The valence and conduction bands of CuCd₂InSe₄ are separated by 1.05 eV. Ca₂CdP₂ has a 1.98 eV band gap. The accepted value for the band gap of Ca₂InSbO₆ is 4.5 eV. Ca₂Si is known to have a band gap of about 0.9 eV. The valence and conduction bands of Ca₅Al₂Sb₆ are separated by about 0.5 eV. Consider CaB₆, which has a band gap of 1.0 eV. For Ca6As1.01Sb0.99N2, the band gap is 1.5 eV. CaTe ($E_g$ = 4.1 eV) is a wide-gap material. Ca₃Al₂Ge₃O₁₂ is an insulator with a band gap of approximately 6.0 eV. The conduction band of Ca₃Mn₂O₇ lies 1.29 eV above its valence band.